DyMn2O5
Band gap: 1.78 eV

BaMn2Sb2
Band gap: 0.41 eV

Mn(BiTe2)2
Band gap: 0.17 eV

Li2MnSn3S8
Band gap: 1.28 eV

Hg0.85Mn0.15Se
Band gap: 0.41 eV

Zn0.88Mn0.12Te
Band gap: 2.32 eV

lithium manganese oxide (LiMn2O4)
Band gap: 1.2 eV

manganese(II) fluoride
Band gap: 9.0 eV

Mo3Al2C
Band gap: 0 eV

Rb2Ba(MoO4)2
Band gap: 4.4 eV